Values from experiment

When PbMoO4 (I41/a, nanostructure, scheelite) is measured, the bulk modulus is 69 GPa.
When Sm2SrAl2O7 (I4/mmm, polycrystal) is measured, the bulk modulus is 159.8 GPa.
When YPO4 (I41/amd, powder, zircon, 300 K) is measured, the bulk modulus is 149 GPa.
When MnHO2 (P21/c, powder) is measured, the bulk modulus is 91 GPa.
When Ca2TiSiO6 (Fm-3m) is measured, the bulk modulus is 185 GPa.
When MgTi2O5 (Cmcm) is measured, the bulk modulus is 167 GPa.
When FeVO4 (P-1, give or take 4, by x-ray diffraction under pressure, on a single crystal) is measured, the bulk modulus is 80 GPa.
When SiC (F-43m, zinc blende (3C, beta)) is measured, the bulk modulus is 225 GPa.
Researchers measured Nb2AlC (P63/mmc, polycrystal) and found that its bulk modulus is 165 GPa.
When CsMnF4 (P4/n, powder, 295 K) is measured, the bulk modulus is 25 GPa.
When Nb3Sn (Pm-3n, 300 K) is measured, the bulk modulus is 160 GPa.
When TiO2 (P21/c, powder) is measured, the bulk modulus is 304 GPa.